What is the band gap of Cr₃Rh? It has none, as it is a metal. It takes 2.82 eV to lift an electron across the band gap of chromium(III) tantalate (CrTaO₄). The conduction band of iron chromite (FeCr₂O₄) lies approximately 2.5 eV above its valence band. Cr₅Ru₃ is a metal ($E_g$ = 0 eV). For CrFeAs, the band gap is zero. How wide is the band gap in bismuth iron chromium oxide (Bi₂FeCrO₆)? It's 1.5 eV.